Measured properties

Q: What unit cell has been measured for Ca2Co2O5 (Pbcm, 300 K)?
A: a = 5.29 Å, b = 10.955 Å, c = 14.924 Å, 12.01 Å³ per atom.

Task: give the experimental result for Ti0.20Hf0.17Zr0.19Nb0.14V0.30 (Im-3m, BCC solid solution).
Answer: unit cell a = 3.333 Å

Q: What unit cell has been measured for Al3Hf (I4/mmm)?
A: a = 3.988 Å, c = 17.157 Å.

Q: What unit cell has been measured for Cs3Mo2O6F3 (P63/mmc)?
A: a = 6.389 Å, c = 15.1 Å, 19.06 Å³ per atom.

Task: give the experimental result for Rh2O3 (R-3c, powder).
Answer: unit cell a = 5.108 Å, c = 13.81 Å

Q: What unit cell has been measured for Rb3V5O14 (P31m, 293 K)?
A: a = 8.713 Å, c = 5.281 Å, 15.78 Å³ per atom.

Q: What unit cell has been measured for PrCoC2 (Cc)?
A: b = 5.358 Å.

Task: give the experimental result for SnPSe3 (P21/c).
Answer: unit cell 25.25 Å³ per atom

Task: give the experimental result for LiInSe2 (Pna21, powder).
Answer: unit cell a = 7.195 Å

Q: What unit cell has been measured for EuCuSb (P63/mmc)?
A: a = 4.512 Å, c = 8.542 Å.

Q: What unit cell has been measured for Cd2BiVO6 (Cmc21, 293 K)?
A: a = 8.652 Å, b = 11.474 Å, c = 5.653 Å.

Q: What unit cell has been measured for Li2WO4 (C2/c)?
A: a = 9.753 Å, b = 5.954 Å, c = 4.994 Å.

Task: give the experimental result for Zn0.954Co0.046S (P63mc, nanostructure, 295 K).
Answer: unit cell a = 3.825 Å

Q: What unit cell has been measured for Ge0.57Ti0.43O2 (P42/mnm, rutile, 298 K)?
A: a = 4.493 Å, c = 2.912 Å.

Task: give the experimental result for C14H8N2OSe2 (Pna21, 298 K).
Answer: unit cell a = 19.874 Å, b = 5.102 Å, c = 12.693 Å, 11.92 Å³ per atom

Task: give the experimental result for Si0.2Ge0.8 (Fd-3m).
Answer: unit cell a = 5.61 Å

Q: What unit cell has been measured for Y0.5Er0.5PO4 (I41/amd, 293 K)?
A: a = 6.873 Å, c = 6.015 Å.

Q: What unit cell has been measured for Yb2Ga10Ru3 (P4/mbm, 293 K)?
A: a = 8.819 Å, c = 6.325 Å, 16.40 Å³ per atom.

Task: give the experimental result for Ba4Zr3S10 (Fmmm, 298 K).
Answer: unit cell a = 7.031 Å, b = 7.055 Å, c = 35.544 Å

Q: What unit cell has been measured for Sc(FeGe)6 (P6/mmm, powder, 300 K)?
A: a = 5.051 Å, c = 8.04 Å.

Task: give the experimental result for Ni7Te6Cl2O18 (R-3, 293 K).
Answer: unit cell a = 11.151 Å, c = 13.45 Å, 14.63 Å³ per atom

Task: give the experimental result for PuH3 (P63/mmc).
Answer: unit cell a = 3.78 Å

Q: What unit cell has been measured for Gd4BC2Br3 (P21/m)?
A: 21.02 Å³ per atom.

Task: give the experimental result for Sb2WO6 (P1, triclinic layered Aurivillius).
Answer: unit cell a = 5.554 Å, b = 4.941 Å, c = 9.209 Å

Q: What unit cell has been measured for Ca13Si10H12O34F10 (R-3)?
A: a = 9.377 Å, c = 36.57 Å, 11.75 Å³ per atom.

Q: What unit cell has been measured for Ba2ScReO6 (Fm-3m, powder, 18 K)?
A: a = 8.151 Å.

Task: give the experimental result for Mn0.6Mg0.4TiO3 (R-3).
Answer: unit cell a = 5.108 Å, c = 14.129 Å

Task: give the experimental result for Cr2B3 (Cmcm).
Answer: unit cell a = 3.026 Å, b = 18.115 Å, c = 2.954 Å, 8.10 Å³ per atom

Task: give the experimental result for C8H5 (P21/c, 100 K).
Answer: unit cell 10.64 Å³ per atom

Task: give the experimental result for C11H8BrNO3 (P-1, 93 K).
Answer: unit cell 11.15 Å³ per atom

Task: give the experimental result for Sr3CuPtO6 (C2/c, monoclinically distorted K4CdCl6-type).
Answer: unit cell a = 9.34 Å, c = 6.68 Å

Task: give the experimental result for Hf6FeBi2 (P-62m, polycrystal).
Answer: unit cell a = 7.781 Å, c = 3.647 Å